Ca₃Ir₄Sn₁₃ has no band gap: it is a metal. Consider lithium iridate (Li₂IrO₃), which has a band gap of 0.34 eV.